{"formula": "SrClF (P4/nmm)", "source": "lab-measured", "elastic constant C11 [GPa]": 93.8}
{"formula": "Tb2Ti2O7 (Fd-3m, 300 K)", "source": "lab-measured", "elastic constant C11 [GPa]": 349.7}
{"formula": "CaCO3 (R-3c)", "source": "lab-measured", "elastic constant C11 [GPa]": 149.4}
{"formula": "GaN (P63mc, wurtzite, 303 K)", "source": "lab-measured", "elastic constant C11 [GPa]": 359.4}
{"formula": "LaAg (Pm-3m, 270 K)", "source": "lab-measured", "elastic constant C11 [GPa]": 60.3}
{"formula": "BaF2 (Fm-3m, 298 K)", "source": "lab-measured", "elastic constant C11 [GPa]": 92.08}
{"formula": "YbAl3 (Pm-3m, cubic AuCu3-type, 300 K)", "source": "lab-measured", "elastic constant C11 [GPa]": 166}
{"formula": "LiI (Fm-3m, 295 K)", "source": "lab-measured", "elastic constant C11 [GPa]": 29.22}
{"formula": "LiCl (Fm-3m, 300 K)", "source": "lab-measured", "elastic constant C11 [GPa]": 49.27}
{"formula": "Ho2Ti2O7 (Fd-3m)", "source": "lab-measured", "elastic constant C11 [GPa]": 348.4}
{"formula": "VSi2 (P6422)", "source": "lab-measured", "elastic constant C11 [GPa]": 357.8}
{"formula": "Ga2O3 (C2/m)", "source": "lab-measured", "elastic constant C11 [GPa]": 242.8}